Going from CsAl0.33W1.67O6 to Sr2ZnO2Cl2, the band gap rises from 3.5 eV to 3.66 eV. Bi4Br3IO4 has a band gap of approximately 2.02 eV. Cobalt gallate is known to have a band gap of 3.55 eV. Going from AgMnO2 to ferrous chromite, the band gap rises from 1.43 eV to 2.5 eV.